| Crystal | Bandgap (eV) |
|---|---|
| LiInTe2 | 1.5 |
| In0.91Ga0.09As | 0.47 |
| Gd2InSbO7 | 2.9 |
| InSe | 1.25 |